Reported measurements

formula	unit cell (experimental)
Ca0.8404La0.1549Pr0.0047F2.1596 (Fm-3m)	a = 5.561 Å
Y2Rh3Ga (R-3m, polycrystal)	c = 11.831 Å
MgCr2O4 (Fd-3m, 293 K)	a = 8.329 Å, 10.32 Å³ per atom
NaH0.5F0.5 (Fm-3m, 300 K)	a = 4.739 Å